UPS is a metal ($E_g$ = 0 eV).

The band gap of UAs is 0 eV, as it is metallic.